The band gap of Li3Ge3Se6 is around 2.08 eV. Eg(LiCu3TiS4) = 2.23 eV.